LiGa0.55In0.45Te2 exhibits a band gap of 1.84 eV.

Bi₂Te₃ is a narrow-gap material with a band gap of around 0.15 eV.

For MnTe, Eg = 1.3 eV.

The band gap is 2.8 eV in BeTe, against 1.8 eV in GaTe0.65Se0.35.

The accepted value for the band gap of Ba₂YGaTe₅ is 1.08 eV.

Li₂ZrTeO₆ has a 4.06 eV band gap.

Consider Hg₂GeTe₄, which has a band gap of approximately 0.4 eV.

Consider BiTeI, which has a band gap of 0.38 eV.

HgIn₂Te₄'s band gap is 0.86 eV.